Measured properties

| formula | Debye temperature [K], measured |
|---|---|
| Re7Ti3 (I-43m, cubic alpha-Mn structure, calorimetric) | 292 |
| Sr0.985Ba0.007VO2.91 (Pm-3m, calorimetric) | 590 |